Reported measurements

Experiment gives Fe2VGa (Fm-3m) a unit cell of a = 5.77 Å. Experiment gives NaSiAu3 (Pa-3) a unit cell of a = 8.916 Å, 17.72 Å³ per atom. Experiments find that Nb0.9Ta0.1Se2 (P63/mmc) has a unit cell of a = 3.436 Å. Experiment gives YFe2Al10 (Cmcm, 295 K) a unit cell of a = 8.965 Å, b = 10.158 Å, c = 9.011 Å. Experiment gives Nb9As7Pd (P-6, 295 K) a unit cell of a = 16.695 Å, c = 3.558 Å, 16.84 Å³ per atom. Experiments find that ZnC4O7N4H12 (P-1, 296 K) has a unit cell of 8.97 Å³ per atom. Experiments find that CeZnPO (P4/nmm, powder) has a unit cell of a = 4.013 Å, c = 8.824 Å. Experiment gives FeRh (Pm-3m, B2 (CsCl-type)) a unit cell of a = 2.99 Å. Experiment gives C11H8BrN3O (P-1, 173 K) a unit cell of 10.93 Å³ per atom. Experiments find that RbGe (P-43n, 296 K) has a unit cell of a = 13.198 Å, 35.92 Å³ per atom. Experiment gives Mg0.6Cu0.4Ti2O5 (Cmcm) a unit cell of a = 3.75 Å, b = 9.752 Å, c = 9.983 Å. Experiments find that CdH7C5NCl2O2 (P212121, 268 K) has a unit cell of a = 6.324 Å, b = 7.415 Å, c = 19.243 Å, 12.53 Å³ per atom.